| Crystal | E_g (eV) |
|---|---|
| Cs₂TiAg₂S₄ | 2.44 |
| Cs₂TeBr₆ | 2.2 |
| CsCdTbSe₃ | 2.67 |
| CsAgTeS₃ | 2.4 |
| Cs₂PbI₂Cl₂ | 3.04 |
| Cs3(Sb0.43Bi0.57)2Br9 | 2.11 |